Nb2SnO6
Bandgap: 2.3 eV

TbO2
Bandgap: 2.0 eV